Table 4. Band gap of some solids
Material	E_g (eV)
FeNiSb6	0.16
Cs3Sb0.96Bi1.04Cl9	2.83